The accepted value for the band gap of Rb7NbAs4 is 1.8 eV.

Tl3NbS4 is a semiconductor. Its band gap is around 2.58 eV.

Hg3NbF6 has a band gap of 0 eV. It is a metal.

BaNb2P2O11 possesses a band gap of approximately 3.55 eV.